Cs2Sn0.5Ti0.5Br6 is a semiconductor. Its band gap is 1.82 eV. Caesium titanium bromide (Eg = 1.8 eV) is a semiconductor.